[experimental] CuGa0.99In0.01Se2 (I-42d, absorption edge from reflectance and transmittance): band gap = 1.7 eV
[experimental] CaTaO2N (Pnma, powder, orthorhombic perovskite, UV-vis diffuse reflectance): band gap = 2.5 eV
[experimental] Bi2ClIO2 (P4/nmm, optical absorption edge): band gap = 1.9 eV
[experimental] BiOBr (P4/nmm, powder, tetragonal BiOBr, UV-Vis diffuse reflectance): band gap = 2.9 eV
[experimental] AgSbSe2 (Fm-3m, optical absorption): band gap = 0.6 eV